Band gap
- BaCuSeF: 3.0 eV
- K2TiCu2S4: 2.04 eV